Measured properties

[lab-measured] VPt2 (Immm, powder): unit cell = b = 3.786 Å
[lab-measured] KSmF4 (Fm-3m): unit cell = a = 5.851 Å